| composition | value [unit cells], experimental |
|---|---|
| SrBiO3 (P21/c, film): Film thickness, in pseudocubic unit cells, at which the compressive biaxial (001) misfit strain of SrBiO3 on SrTiO3 (about 8.8% mismatch) is fully relaxed and the in-plane pseudocubic lattice constant is back at its bulk value of about 4.25 A (approximate; relaxation starts at 2 unit cells) | 6 |